Reported measurements

formula & method & unit cell \\
\hline
ErRh6Ge4 (P-6m2) & experiment & c = 3.79 Å \\
Ho2O3 (I213) & experiment & a = 10.58 Å, 14.8 Å³ per atom \\